Measured properties

When BaAl4S7 (Pmn21, 293 K) is measured, the unit cell is a = 14.814 Å, b = 6.218 Å, c = 5.891 Å, 22.61 Å³ per atom.
When LiSn (P2/m) is measured, the unit cell is a = 5.17 Å, b = 3.18 Å, c = 7.74 Å.
Researchers measured K2V2C2O13NH7 (P-1, 303 K) and found that its unit cell is 11.30 Å³ per atom.
Researchers measured LuMn6Ge6 (P6/mmm) and found that its unit cell is a = 5.215 Å, c = 8.14 Å, 14.75 Å³ per atom.
When RbLiMnS2 (I4/mmm) is measured, the unit cell is a = 4.106 Å, c = 13.597 Å.
When H3OF (Pnma) is measured, the unit cell is a = 6.21 Å, b = 4.172 Å, c = 6.195 Å, 8.03 Å³ per atom.
When PrInAu2 (Fm-3m) is measured, the unit cell is a = 7.055 Å.
When Ca2MnWO6 (P21/c, powder, 295 K) is measured, the unit cell is a = 5.456 Å.
When NaMgF3 (Pnma) is measured, the unit cell is a = 5.487 Å, b = 7.666 Å, c = 5.361 Å, 11.28 Å³ per atom.
When RbAuBr3 (C2/m) is measured, the unit cell is 33.93 Å³ per atom.
When Na2SO4 (Fddd) is measured, the unit cell is a = 5.868 Å, b = 9.829 Å, c = 12.302 Å, 12.67 Å³ per atom.
Researchers measured TiAl (P4/mmm) and found that its unit cell is c = 4.071 Å.
Researchers measured LiAu3 (Pm-3m) and found that its unit cell is a = 3.973 Å, 15.68 Å³ per atom.
Researchers measured Ru0.97W0.03B2 (Pmmn) and found that its unit cell is c = 4.049 Å.
Researchers measured CH2N2 (P21/c, 14 K) and found that its unit cell is 8.62 Å³ per atom.
Researchers measured Ca5P3O12F (P63/m) and found that its unit cell is a = 9.373 Å, c = 6.883 Å, 12.47 Å³ per atom.
Researchers measured CrB4 (Immm) and found that its unit cell is a = 2.866 Å, b = 4.744 Å, c = 5.477 Å, 7.45 Å³ per atom.
Researchers measured LiCoPO4 (Pnma, powder, olivine) and found that its unit cell is a = 10.195 Å, b = 5.918 Å, c = 4.697 Å.
When C2H4ONF (P-1) is measured, the unit cell is 9.67 Å³ per atom.
When C3HO2N7 (P21/c, 173 K) is measured, the unit cell is 11.48 Å³ per atom.
Researchers measured Sc(Al2Fe)4 (I4/mmm, 8 K) and found that its unit cell is a = 8.623 Å, c = 5.008 Å.
Researchers measured NaSn2F5 (P42/nbc) and found that its unit cell is a = 9.02 Å, c = 13.685 Å, 17.40 Å³ per atom.
Researchers measured Cs2UBr6 (Fm-3m, powder) and found that its unit cell is a = 11.07 Å.
Researchers measured CaCO3 (R-3c) and found that its unit cell is a = 4.987 Å, c = 17.051 Å, 12.24 Å³ per atom.
Researchers measured BaPb3 (R-3m) and found that its unit cell is a = 7.291 Å, c = 25.644 Å.
When Bi6V3O16 (Pnma, powder, alpha, orthorhombic Aurivillius-type, Pnma setting) is measured, the unit cell is a = 5.471 Å, b = 17.256 Å, c = 14.924 Å.
When H6C3NO (P-1, 273 K) is measured, the unit cell is 8.27 Å³ per atom.
Researchers measured CaCuP0.6As0.4 (P63/mmc) and found that its unit cell is a = 4.112 Å, c = 7.838 Å.
When VS2N3Cl2 (P-1) is measured, the unit cell is a = 5.713 Å, b = 6.957 Å, c = 7.729 Å.
When BaCoF4 (Cmc21) is measured, the unit cell is c = 5.85 Å.
When Rb2MoI6O18 (R-3) is measured, the unit cell is a = 11.405 Å, c = 11.406 Å, 15.86 Å³ per atom.
When Na3AlH6 (P21/c) is measured, the unit cell is 10.59 Å³ per atom.